Laboratory data

- Ta0.5Mo0.5B2 (P6/mmm): unit cell (measured) a = 3.068 Å
- C6H4FN (P21/c, 100 K): unit cell (measured) 9.99 Å³ per atom
- Rb4V5CdClO15 (P4): unit cell (measured) a = 9.142 Å, c = 5.525 Å, 17.76 Å³ per atom
- AlBiBr6 (P-1): unit cell (measured) 33.22 Å³ per atom